Band gap
- Nb3Rh: 0 eV
- LaRhIn5: 0 eV
- RhSe2: 0.6 eV
- RhSc: 0 eV